For Ba2In2O5, the band gap is 2.94 eV.

How wide is the band gap in BaGa4Se7? It's 2.64 eV.

For BaZrS3, E_g = 1.81 eV.

For BaIn2Se4, the band gap is around 2.62 eV.

BaTa2O6 exhibits a band gap of 4.1 eV.

KBa2SnS4Cl is a semiconductor whose band gap is 2.3 eV.